Experimental results

As measured, Ca(HO)2 (P-3m1) is found to have an elastic constant C12 of 32.1 GPa.

As measured, GaS (P63/mmc) is found to have an elastic constant C12 of 33.4 GPa.

As measured, Ca3Al2(SiO4)3 (Ia-3d, 295 K) is found to have an elastic constant C12 of 91 GPa.

AgCl (Fm-3m, 300 K) was studied experimentally, and its elastic constant C12 equals 36.46 GPa.